AgBi(PS3)2 is a semiconductor. Its band gap is around 1.7 eV. Eg(cadmium tetraphosphide (CdP4)) = 1.0 eV. Consider Eu3InP3, which has a band gap of 0.5 eV. Trimolybdenum phosphide is metallic, so its band gap is 0 eV.